The band gap of calcium magnesium nitride (CaMg2N2) is 3.2 eV.

For NbN0.8, the band gap is zero.